According to lab measurements, YF3 (Pnma, along c, 295 K) has a static permittivity of 16.